Sr₄Ta₂O₉ exhibits a bandgap of approximately 4.81 eV. Take the bandgap of Tb₄Ti(SeO)₄ to be around 0.33 eV. Pb₂V₃Se₅O₁₈ ($E_g$ = 3.14 eV) is a wide-gap material. Sb₄Br₂O₅ has a 3.4 eV bandgap.